BaSiN2 is a wide-gap material. Its gap is approximately 4.1 eV.

The valence and conduction bands of AgCNO are separated by around 4.0 eV.